NbB is a metal ($E_g$ = 0 eV). B2OsY is metallic, so its band gap is 0 eV. Sr2Co(BO3)2 is known to have a band gap of 3.5 eV. The band gap of Zn4B6O12Se is 4.42 eV. What is the band gap of Bi2O2(BO2(OH))? It is around 2.85 eV. Another example is BC2N, with a band gap of about 2.0 eV. YRuB2 is a metallic conductor, and has no band gap. For YbNi2B2C, the band gap is zero. What is the band gap of CaB6? It is 1.0 eV. MgAlB4 is a metallic conductor, and has no band gap.